Take the band gap of CuSbPbS1.5Se1.5 to be around 1.06 eV. NbSe2 has a band gap of 0 eV. It is a metal.